Table 5. Bandgap of some solids
Material	Eg (eV)
CsPbBr2.1Cl0.9	2.47
Cs2SnCl2.35Br3.65	3.4